Table 9. Energy gap of some solids
Material	E_g (eV)
CrCl₃	3.0
Ba₂B₅O₉Cl	6.56
PbCl₂	4.88
SiH0.8O0.1Cl0.1	2.53